The accepted value for the energy gap of Ag0.65Bi0.45I2 is 1.5 eV. Another example is In2Cu0.9AgTe4, with an energy gap of about 0.89 eV. AgI (wurtzite) is a semiconductor whose energy gap is 3.0 eV. With an energy gap of approximately 2.2 eV, Ag₂BaSiS₄ is a semiconductor. For silver gallium germanium sulfide, the energy gap is approximately 2.8 eV. Eg(silver antimony sulfide (AgSbS₂)) = 1.72 eV. Ag₈GeTe₆ exhibits an energy gap of 0.43 eV. Ag₃CuS₂'s energy gap is around 1.05 eV. How wide is the energy gap in KAgCdS₂? It's 1.92 eV. AgY is a metallic conductor, and has no energy gap.